Eg(Sr₂MgWO₆) = 3.6 eV. Li₂W₂O₇ has a 4.03 eV band gap. The band gap of Ba₂CoWO₆ is around 2.46 eV. Bi2Mo0.94W0.06O6 is known to have a band gap of approximately 2.56 eV.